LaPd2B2C is metallic, so its forbidden gap is 0 eV. V3B2 is a metal ($E_g$ = 0 eV). Mn3B4 is a metal, with no forbidden gap. Consider CuBS2, which has a forbidden gap of 3.61 eV. Ba2Ca(BO2)6 is known to have a forbidden gap of about 6.97 eV. How wide is the forbidden gap in Bi(BO2)3? It's around 4.55 eV. B2LuOs is a metal, with no forbidden gap. CePt3B is a metallic conductor, and has no forbidden gap. TaB2 has no forbidden gap: it is a metal. Cd12Ge17B8O58 possesses a forbidden gap of 4.27 eV.